SnZr0.58Ti0.42Se3 has a 0.78 eV bandgap.

W2Zr has no bandgap: it is a metal.

The bandgap of zirconium dioxide (ZrO2) is 5.8 eV.

For BaZr0.84Fe0.16O3, the bandgap is 3.0 eV.

BaHf0.54Zr0.46S3 exhibits a bandgap of approximately 1.94 eV.

The bandgap is 3.5 eV in CsZr0.5W1.5O6, against 1.88 eV in BaHf0.176Zr0.824S3.

Zirconium nickel stannide is known to have a bandgap of about 0.46 eV.

How wide is the bandgap in barium zirconate? It's approximately 5.3 eV.

The bandgap of PtZr is 0 eV, as it is metallic.